Values from experiment

compound	value (measured) [meV]
CdO (Fm-3m, powder): Ionisation energy (uncertainty 20 meV) of the neutral shallow-donor state of muonium (the light-isotope analogue of an isolated interstitial H atom) in CdO, whose signal is seen up to 200 K; positive means energy needed to release the electron	119